Europium orthosilicate (E_g = 2.5 eV) is a semiconductor. EuAuSb has a bandgap of 0 eV. It is a metal. For Na8Eu2(Ge2S6)2, the bandgap is around 2.15 eV. HgEuGeSe4 has a wider bandgap (1.97 eV) than europium(II) hydride (EuH2) (1.85 eV). CeErS3 possesses a bandgap of about 1.3 eV.